Band gap
- Cs2LiYCl6: 7.5 eV
- LaBi2ClO4: 2.79 eV